Gap
- KSnSb: 0.54 eV
- Sm4GaSbS9: 2.23 eV
- Ce4Sb3: 0 eV
- USbTe: 0 eV